[experimental] BaFe1.9Ni0.1As2 (I4/mmm, doped, 122 iron pnictide, in the basal plane, 295 K): resistivity = 385 μΩ cm
[experimental] Na8Si46 (Pm-3n, type-I clathrate, 300 K): resistivity = 240 μΩ cm
[experimental] NiGe (Pnma, film, 295 K): resistivity = 22 μΩ cm
[experimental] NiSbS (P213, polycrystal, 295 K): resistivity = 40 μΩ cm
[experimental] LaCoAsO (P4/nmm, polycrystal, 60% dense, 300 K): resistivity = 230 μΩ cm
[experimental] PrNiO3 (Pnma, 300 K): resistivity = 400 μΩ cm
[experimental] Au (Fm-3m, polycrystal, 293 K): resistivity = 2.214 μΩ cm
[experimental] Ti0.61Mg0.39N (Fm-3m, 40 nm, rocksalt solid solution, 300 K): resistivity = 203 μΩ cm
[experimental] Rb3Cu8Se6 (C2/m, along b, 295 K): resistivity = 200 μΩ cm
[experimental] Mn5SiB2 (I4/mcm, polycrystal, 295 K): resistivity = 150 μΩ cm
[experimental] SrFe2P2 (I4/mmm, 300 K): resistivity = 30 μΩ cm
[experimental] Mn3Sn (P63/mmc, in the basal plane, 300 K): resistivity = 230.1 μΩ cm
[experimental] CsNi2Se2 (I4/mmm, in the basal plane, 300 K): resistivity = 204 μΩ cm
[experimental] YbCu2Ge2 (I4/mmm, polycrystal, 295 K): resistivity = 20 μΩ cm
[experimental] Ti4Ir2O (Fd-3m, polycrystal, 300 K): resistivity = 250 μΩ cm
[experimental] NbB (Cmcm, 293 K): resistivity = 64.5 μΩ cm